The band gap of lithium indium disulfide is 3.57 eV. Lithium nickel phosphate (LiNiPO4) has a band gap of about 5.1 eV. Lithium metatantalate (LiTaO3) has a band gap of approximately 4.7 eV. Consider lithium iridate, which has a band gap of approximately 0.34 eV.